Lu2Si2O7 is known to have a band gap of 7.15 eV.

It takes 1.26 eV to lift an electron across the band gap of La3LuSe6.